Experimental results

compound, source, optical gap [eV]
"Mg0.93Zn2.022Ga0.048O3 (P63mc, film, optical transmission)", lab-measured, 3.76